Values from experiment

composition, source, value [A per unit x]
"TiFe2Sn (Fm-3m, polycrystal): Slope da/dx of the cubic lattice constant of TiFe2Sn1-xSbx with the fraction x of Sn replaced by Sb; negative means the lattice contracts as Sb is added. From the straight-line fit a = 6.0652 - 0.0769 x (in A) to annealed polycrystals, averaging the authors' series (x = 0, 0.1, 0.2) with an earlier published one", measured, -0.0769
"TePb (Fm-3m): Slope of the cubic lattice constant of Pb1-xGexTe with the Ge fraction x on the Pb site at room temperature, da/dx, in the Vegard line a = 6.462 - 0.472x A (negative: Ge shrinks the lattice)", measured, -0.472
"AlN (P63mc, film): Slope da/dx of the in-plane lattice constant a of wurtzite Al(1-x)Sc(x)N per unit Sc fraction x on the Al site, from the linear fit a = 3.111 + 0.744x angstrom for epitaxial layers (x up to 0.20); positive means Sc expands a", measured, 0.744